Some typical values of the gap are 1.35 eV for Cu₃PSe₄, 2.09 eV for Ag₇PbP₃S₁₂, 2.28 eV for Cd₂P₂Se₆, 1.65 eV for GaP0.2As0.8, 2.4 eV for Pb₃P₂S₈, 0 eV for LaRu₂P₂, 0.5 eV for Eu₃InP₃, 8.7 eV for LaPO₄, 0.28 eV for As0.7P0.3 and 2.3 eV for KBiP₂S₆.